Values from experiment

compound, source, standard entropy [J/(mol K)]
"NiCO3 (R-3c, 298.15 K)", lab-measured, 85
"Se (P3121, 298.15 K)", lab-measured, 42
"Al2SiO5 (Pnnm, 298.15 K)", lab-measured, 91
"Al(HO)3 (P21/c, at 298.15 K, by adiabatic calorimetry)", lab-measured, 68